Values from experiment

formula, source, value [K]
"CrAsRh (P-62m, powder): Néel temperature of CrRhAs, below which the paramagnet orders as a noncollinear in-plane antiferromagnet with propagation vector (1/3,1/3,1/2)", measured, 149